Another example is Cs4PbCl6, with an energy gap of 4.37 eV.

The valence and conduction bands of Hg4BiSe2Cl5 are separated by approximately 2.53 eV.

Hg3Te2Cl2's energy gap is around 2.63 eV.

The energy gap of Cd4P2Cl3 is approximately 2.21 eV.